Reported measurements

According to lab measurements, La2Ni3 (Cmce) has a unit cell of a = 5.114 Å, b = 9.732 Å, c = 7.907 Å, 19.68 Å³ per atom.
In the laboratory, Ba2Eu2Ti2Cu2O11 (P4/mmm) shows a unit cell of a = 3.889 Å, c = 15.726 Å, 12.52 Å³ per atom.
According to lab measurements, Sn2Ru (I4/mcm) has a unit cell of a = 6.389 Å, c = 5.693 Å, 19.37 Å³ per atom.
In the laboratory, Dy2Mn3Cu9P7 (P-6, 173 K) shows a unit cell of a = 9.597 Å, c = 3.776 Å, 14.34 Å³ per atom.